Experimental results

composition	thermal conductivity (lab-measured) [W/(m K)]
Ba3GeO (Pnma, polycrystal, 80.4% dense, subtracted, 300 K)	0.77
CaTiO3 (Pnma, polycrystal, 95.2% dense, subtracted, 320 K)	4.06
CrSi2 (P6422, in the basal plane, subtracted, 300 K)	10.5
Ca2.958Mn0.003Fe0.099Al1.94Si3O12 (Ia-3d, 298 K)	7.36
CuSbSe2 (Pnma, 300 K)	1.49
Dy2SiO5 (C2/c, polycrystal, 295 K)	1.9
B4C (R-3m, polycrystal, 298 K)	29.6
SiBiTe3 (R-3, subtracted, 320 K)	0.84
Y3Al5O12 (Ia-3d, 295 K)	10.8
Bi2Te2Se (R-3m, in the basal plane, subtracted, 300 K)	1.26
KMgF3 (Pm-3m, 295 K)	10
HgTe (F-43m, 300 K)	2.5
Cu2.95SbSe4 (I-42m, 300 K)	2.98
Ga2Ru (Fddd, polycrystal, 95% dense, 295 K)	7
Pb0.995Cr0.005Se (Fm-3m, subtracted, 295 K)	1.74
ScAlMgO4 (R-3m, 295 K)	6.2
Ba3SiO (Pnma, polycrystal, 87% dense, subtracted, 300 K)	1
BaF2 (Fm-3m, 300 K)	6.8
LiIO3 (P63, along c, 298 K)	0.65
HgTe (F-43m, subtracted, 300 K)	2.14
Cu2SnS3 (Cc, polycrystal, 94% dense, subtracted, 323 K)	2.38
In0.17Ga0.83N (P63mc, film, 268 nm, 295 K)	8.5
In0.25Ga0.75N (P63mc, film, 608 nm, 295 K)	2.8
ZrNiSn (F-43m, 295 K)	11.4